Lu(FeGe)₂ is metallic, so its bandgap is 0 eV. LuRh₅ is a metal ($E_g$ = 0 eV). Os₂Lu has no bandgap: it is a metal. What is the bandgap of Lu0.5Nd0.5VO4? It is approximately 3.65 eV. The conduction band of Lu0.5Tm0.5VO4 lies 3.66 eV above its valence band. LuIn₃ is a metal, with no bandgap.